Some typical values of the band gap are 2.6 eV for YFO (YFeO3), 0 eV for PtFe, 0.53 eV for copper iron sulfide and 0.13 eV for CeFe4P12.